The band gap is 2.9 eV for KSbP2S6, 0.4 eV for LaZn3P3, 2.42 eV for AgAlP2Se6 and 0 eV for ZrRuP.